Measured properties

[measured] GaCuS2 (I-42d): Energy of the sharp infrared luminescence line of the Fe dopant in CuGaS2, assigned to the internal crystal-field transition of tetrahedral Fe3+ from its 4T1 excited state down to its 6A1 ground state: value = 4942 cm-1